By experiment, one obtains for Ba5(BO3)3F (Pnma, orthorhombic, Sr5(BO3)3F type, Pnma setting) a unit cell of a = 7.61 Å, b = 14.83 Å, c = 10.29 Å.

Measurements on K3NO4 (Pnma) yield a unit cell of a = 10.92 Å, b = 7.95 Å, c = 5.67 Å, 15.4 Å³ per atom.

By experiment, one obtains for NpPdSn (P-62m) a unit cell of a = 7.51 Å, c = 4.1 Å.

Measurements on NiH12C4S2N6 (P21/c, 150 K) yield a unit cell of 9.4 Å³ per atom.

By experiment, one obtains for K2BH5C4O7 (P212121, 296 K) a unit cell of a = 6.5 Å, b = 10.26 Å, c = 13.39 Å, 11.7 Å³ per atom.

By experiment, one obtains for FeCuS2 (I-42d) a unit cell of a = 5.29 Å, c = 10.42 Å, 18.2 Å³ per atom.

By experiment, one obtains for CoHg(SeCN)4 (I-4) a unit cell of a = 11.28 Å.

Measurements on C8H24Br3N4O4Pd (C2, 273 K) yield a unit cell of 9.5 Å³ per atom.

Measurements on Er2FeAl4Ge2 (I4/mmm, polycrystal) yield a unit cell of c = 19.47 Å.

Measurements on SmCoAsF (P4/nmm, 293 K) yield a unit cell of a = 3.96 Å, c = 8.25 Å, 16.1 Å³ per atom.

By experiment, one obtains for SrNi2As2 (I4/mmm, ThCr2Si2-type tetragonal, 124 K) a unit cell of a = 4.14 Å, c = 10.19 Å.

By experiment, one obtains for NdFeSi2 (Cmcm) a unit cell of a = 4.07 Å, b = 16.9 Å, c = 4 Å, 17.2 Å³ per atom.

By experiment, one obtains for NaDyNiWO6 (P21, 300 K) a unit cell of 11.4 Å³ per atom.

Measurements on MoO3 (Pnma) yield a unit cell of a = 13.86 Å, b = 3.7 Å, c = 3.96 Å, 12.7 Å³ per atom.

Measurements on C4H11O8N9 (P-1, 173 K) yield a unit cell of 9.8 Å³ per atom.

Measurements on C8H5NiS3Se2 (P21, 293 K) yield a unit cell of a = 6.08 Å, b = 7.98 Å, c = 11.84 Å.